Rb2Ag2GeSe4 has an energy gap of around 1.83 eV.

AgScO2's energy gap is around 3.8 eV.